The accepted value for the band gap of Pb2NbO2(SeO3)2Cl is around 3.67 eV.

Consider ThNCl, which has a band gap of 3.79 eV.

Going from Hg4BiS2Cl5 to CsPbBr1.8Cl1.2, the band gap rises from 2.52 eV to 2.53 eV.

Take the band gap of Na3Sn2ClF6 to be around 3.88 eV.

Hg3Bi2S2Cl8 is a wide-gap material whose band gap is 3.26 eV.

Cs2SnCl2.57Br3.43 possesses a band gap of about 3.51 eV.

CuSe2Cl and SnCl2 have band gaps of 1.45 and 3.9 eV, respectively.

For K2SbF2Cl3, the band gap is about 4.01 eV.